Values from experiment

compound & method & Ce3+ Stokes shift [eV] \\
\hline
YPO4 (I41/amd) & experiment & 0.13 \\